Band gap
- ZnCd2Se3: 1.99 eV
- Na6CdS4: 2.92 eV
- CdSe: 1.74 eV
- CdSnSBr2: 2.72 eV